Measured properties

| composition | value [1], measured |
|---|---|
| CeCoIn5 (P4/mmm, powder, tetragonal HoCoGa5 type, 295 K): B0' from Murnaghan fit | 3.94 |
| W (Im-3m, 300 K): Curvature of the volume-pressure curve of bcc W at room temperature: K0' = dK/dP at zero pressure (positive: the crystal stiffens as it is compressed), from a Vinet fit to measured P-V data up to 33.5 GPa, with V0 = 31.71 A^3 per cell and K0 = 308 GPa; uncertainty 0.05 | 4.2 |
| Ca2N (R-3m, powder, 295 K): Fractional coordinate z of Ca on site 6c (0, 0, z), with N at the origin, in R-3m Ca2N compressed to 4.1 GPa at room temperature (the value itself; z falls with pressure as the gap between layers closes) | 0.2662 |
| SiO2 (P41212): Ratio of the relative shortening of the c axis to that of the a axis of alpha-cristobalite under hydrostatic pressure from 0 to 1.6 GPa at room temperature; above 1 means c is the more compressible | 1.5 |
| GaCuO2 (R-3m, 3-layer polytype): Isothermal mode Grüneisen parameter (B0/ω)(dω/dP) of the A1g Raman mode (729 cm-1) of delafossite CuGaO2, from its measured pressure shift; positive means stiffening under compression | 1.29 |
| Sr(FeAs)2 (I4/mmm, 295 K): Nearly constant axial ratio c/a of collapsed tetragonal SrFe2As2 between 11 and 16 GPa at room temperature, down from 3.15 at ambient pressure (a = 3.9256 A, c = 12.379 A) | 2.65 |
| Sm2Ir2O7 (Fd-3m, powder, pyrochlore, 300 K): K', third-order Birch-Murnaghan | 3.81 |
| C10H8 (P21/c): Mode Grüneisen parameter -dlnν/dlnV of the intermolecular Raman mode at 43 cm-1 (ambient), from its shift under pressure; positive = stiffens on compression | 5.1 |
| GaP (F-43m): Sb fraction x in GaP1-xSbx at which the fundamental band gap changes from indirect (X, at lower x) to direct (Γ, at higher x) | 0.32 |
| SiO2 (P41212): Ratio of the fractional shortening of c to that of a in alpha-cristobalite under hydrostatic pressure up to about 1.6 GPa (above 1 means c is the softer axis) | 1.5 |
| NaF (Fm-3m, powder, 295 K): Pressure derivative dK/dP of the isothermal bulk modulus of rock-salt NaF at zero pressure and 295 K (positive: stiffens under pressure); fourth-order Birch-Murnaghan fit to 25 GPa with K0 = 46.79 GPa and K'' = -0.43 per GPa | 5.72 |
| NbSe2 (P63/mmc): Basal-plane residual resistance ratio (room temperature over just above the superconducting transition) of 2H-NbSe2 with 10% of the Nb replaced by Ta (down from 41 in the undoped crystal) | 7.6 |